Table 7. Band gap of some solids
Material	E_g (eV)
Ca5As2(NH)2	2.01
C30H38N2O2S2	2.52